Values from experiment

composition	unit cell (experimental)
H21C4NO6 (P21/m, 190 K)	8.44 Å³ per atom
AsS (P21/c, 296 K)	24.90 Å³ per atom
V2CoP2H8O14 (I4/m, 296 K)	a = 6.307 Å, c = 13.615 Å, 10.03 Å³ per atom
Gd(CrGe)6 (P6/mmm, polycrystal)	a = 5.18 Å, c = 8.29 Å
Ca2MgSi2O7 (P-421m, 300 K)	a = 7.835 Å, c = 5.009 Å, 12.81 Å³ per atom
DyCo2Ge2 (I4/mmm, powder)	a = 3.97 Å, c = 10.08 Å
NdMnSi (P4/nmm)	a = 4.103 Å
Ba5P3ClO12 (P63/m)	a = 10.284 Å, c = 7.651 Å, 16.68 Å³ per atom
C5H7 (P21/c, 178 K)	9.45 Å³ per atom
CoF3 (P321)	a = 5.06 Å, c = 6.63 Å, 12.25 Å³ per atom
FeSi (Pm-3m, film)	a = 2.77 Å
Ba2YReO6 (Fm-3m, powder, B-site ordered cubic double perovskite)	a = 8.363 Å
TiO2 (Pbca, 298 K)	a = 5.138 Å
Sr3SmRhO6 (R-3c, powder)	a = 9.786 Å, c = 11.481 Å
SmO (Fm-3m, powder, rock salt)	a = 4.941 Å
YB2 (P6/mmm, polycrystal)	a = 3.304 Å, c = 3.843 Å
Bi0.943Er0.057VO4 (I41/amd)	a = 7.285 Å, c = 6.442 Å
LaCoGe (P4/nmm)	a = 4.194 Å, c = 7.028 Å, 20.60 Å³ per atom
CdI2 (P3m1)	a = 4.24 Å, c = 61.515 Å, 35.47 Å³ per atom
Ba4Ti1.81Pt1.19O10 (Cmce)	a = 5.783 Å, b = 13.368 Å, c = 13.129 Å
Sr1.9La0.1FeSbO6 (C2/m, 300 K)	b = 5.597 Å
EuCu2As2 (I4/mmm, 295 K)	a = 4.233 Å, c = 10.168 Å
Ba0.2Sr0.77Eu0.03Al2O4 (P21)	a = 8.52 Å, b = 8.885 Å, c = 5.18 Å
Gd3BS3O3 (P-1, 293 K)	16.86 Å³ per atom